Co(SbO3)2 possesses a band gap of 1.82 eV.

K0.5Bi0.5TiO3 has a band gap of around 3.01 eV.